{"formula": "Ca0.96Na0.04Al1.96Si2.04O8 (P-1)", "source": "experimental", "elastic constant C22 [GPa]": 200.2}
{"formula": "Na0.968Ca0.032Al0.968Mg0.032Si2O6 (C2/c)", "source": "experimental", "elastic constant C22 [GPa]": 247}